Bi2Mo0.94W0.06O6 is a semiconductor with a bandgap of 2.56 eV. The bandgap of K3Ta3B2O12 is around 4.0 eV.